Measured properties

- H5C6S4N (P21/c, 295 K): unit cell (experimental) 14.3 Å³ per atom
- Ti5.009Ge2.740Al0.251 (P63/mcm): unit cell (experimental) a = 7.56 Å, c = 5.23 Å
- C11H10O2 (P-1, 150 K): unit cell (experimental) 9.7 Å³ per atom
- BaB4Sb2O12 (C2/c, 293 K): unit cell (experimental) 11.8 Å³ per atom
- LaFePO (P4/nmm, ZrCuSiAs-type tetragonal): unit cell (experimental) a = 3.96 Å, c = 8.52 Å
- C12H22CoN4O6 (P-1, 100 K): unit cell (experimental) 8.9 Å³ per atom
- Tm2CdS4 (Fd-3m): unit cell (experimental) a = 11.09 Å
- NaClO4 (Cmcm): unit cell (experimental) a = 7.08 Å, b = 6.53 Å, c = 7.05 Å, 13.6 Å³ per atom
- KPH3NO3 (P21/c): unit cell (experimental) 11.9 Å³ per atom
- BaMn(CO3)2 (R-3m): unit cell (experimental) a = 5.09 Å, c = 17.31 Å
- TbNiGe (Pnma, 293 K): unit cell (experimental) b = 4.29 Å
- Tb4Ti(SeO)4 (C2/m, powder, 295 K): unit cell (experimental) b = 3.74 Å
- C5H13O2N2Cl (P21, 100 K): unit cell (experimental) 8.5 Å³ per atom
- Cs2PdI2Cl4 (I4/mmm): unit cell (experimental) a = 8.15 Å, c = 8.99 Å, 33.1 Å³ per atom
- C6H6O5N2 (P-1, 293 K): unit cell (experimental) 9.8 Å³ per atom
- Ni(ReO4)2 (P-3, powder): unit cell (experimental) a = 5.67 Å
- CoAl0.4Fe1.6O4 (Fd-3m): unit cell (experimental) a = 8.33 Å
- RbHO (Cmc21, powder, 15 K): unit cell (experimental) a = 4.11 Å, b = 10.99 Å, c = 4.2 Å
- PrMo2Si2C (P4/mmm, tetragonal CeCr2Si2C-type): unit cell (experimental) a = 4.21 Å, c = 5.41 Å
- Na1.01Al0.98Si0.99Ga0.014 (P4/nmm, 301 K): unit cell (experimental) a = 4.12 Å, c = 7.36 Å
- MoTe2 (P21/m, powder): unit cell (experimental) a = 6.31 Å, b = 3.47 Å, c = 13.81 Å
- Dy2Be2GeO7 (P-421m, powder, 300 K): unit cell (experimental) a = 7.42 Å, c = 4.8 Å
- Cs2MnNiF6 (R-3m, 12-layer polytype): unit cell (experimental) a = 6.21 Å, c = 29.99 Å
- Zr (P63/mmc, 298 K): unit cell (experimental) a = 3.23 Å, c = 5.15 Å
- Ba3TbRu2O9 (P63/mmc, 6-layer polytype, powder): unit cell (experimental) a = 5.84 Å, c = 14.43 Å
- BaTi0.92Co0.08O3 (P4mm, doped, tetragonal perovskite, 300 K): unit cell (experimental) a = 3.99 Å
- Na4Si23 (Pm-3n): unit cell (experimental) a = 10.2 Å, 19.7 Å³ per atom
- C9H8MnO6 (P21, 293 K): unit cell (experimental) 10.2 Å³ per atom
- PrRu4Sb12 (Im-3): unit cell (experimental) a = 9.26 Å
- Lu8C3ClO25 (P63, 293 K): unit cell (experimental) a = 9.35 Å, c = 14.41 Å, 14.8 Å³ per atom
- UGeTe (I4/mmm, powder): unit cell (experimental) a = 4.11 Å
- C7H9NO2S (P1, 295 K): unit cell (experimental) a = 5.16 Å, b = 8.32 Å, c = 9.86 Å